What is the band gap of Mn2AlB2? It has none, as it is a metal.

Al2Mg3 has a band gap of 0 eV. It is a metal.

Al4SiO8 has a band gap of 7.7 eV.

What is the band gap of AuAl2? It has none, as it is a metal.

CaMg2AlN3 ($E_g$ = 3.54 eV) is a wide-gap material.

CeAl3Ni2 is a metallic conductor, and has no band gap.

The accepted value for the band gap of LiCaAlF6 is approximately 12.65 eV.

The conduction band of Al2(FeSi)3 lies about 0.18 eV above its valence band.

The accepted value for the band gap of Al0.44In0.56P is approximately 2.33 eV.

For ThAl3, the band gap is zero.